How wide is the band gap in Zn2SiO4? It's approximately 5.4 eV.

NdHfO2N has a band gap of 3.4 eV.